The band-gap energy is 0 eV for Au5Ba, 0 eV for AuTl2, 0 eV for CaLiAu, 1.31 eV for Cs2Au2I6, 0.9 eV for Ag3AuSe2 and 0 eV for AuTl.